The band gap is 2.14 eV for TlSn2I5, 1.72 eV for silver bismuth tetraiodide, 2.13 eV for HgI2 (tetragonal), 0.72 eV for Ga0.5In0.5As, 1.35 eV for In2Se3 (R3m) and 0 eV for LaIn3.